Table 8. Band-gap energy of some solids
Material	E_g (eV)
Zn₃In₂S₆	2.81
InOOH	3.7
Cs₂InP₂S₇	3.24
copper indium selenide (CuInSe₂)	1.02
indium fluoride (InF₃)	8.2
In3As1.989P1.011	0.7